The gap of GeHfIr is 0 eV, as it is metallic. Hf2Ge is a metal, with no gap. Pb2GeSe4 has a 1.42 eV gap. CsZnGdTe3 and GdFeO3 have gaps of 2.12 and 2.21 eV, respectively. Gd2Ti2O7 is a wide-gap material with a gap of 3.5 eV.